YSe is metallic, so its gap is 0 eV.

Bi0.5Y0.5VO4 possesses a gap of approximately 2.7 eV.